Laboratory data

Q: What net moment has been measured for Rh2MnGe (Fm-3m)?
A: 4.62 μB per formula unit.

Task: give the experimental result for Fe3RhN (Pm-3m, from the saturation magnetisation).
Answer: net moment 8.3 μB per formula unit

Task: give the experimental result for Cr2Te3 (P-31c, from magnetisation measurements).
Answer: net moment 4 μB per formula unit

Task: give the experimental result for LiNi0.5Mn1.5O4 (P4332, roughly, at 2 K, by magnetometry, on a nanocrystalline sample).
Answer: net moment 6.4 μB per formula unit

Task: give the experimental result for SrRuO3 (Pnma, roughly, extrapolated to 0 K, by SQUID magnetometry, on a single crystal).
Answer: net moment 1.62 μB per formula unit

Q: What net moment has been measured for Fe2P (P-62m, by magnetisation measurements, on a single crystal)?
A: 2.94 μB per formula unit.

Q: What net moment has been measured for CuP2U (I4/mmm, by magnetic measurements, on a single crystal)?
A: 0.98 μB per formula unit.